What is the energy gap of Ba2GdInSe5? It is around 2.24 eV. Ba1.812H2.618Br is characterized by an energy gap of around 3.1 eV. BaZr0.999Bi0.001O3 is a wide-gap material whose energy gap is approximately 4.9 eV. The valence and conduction bands of BaFe2(PO4)2 are separated by around 1.5 eV.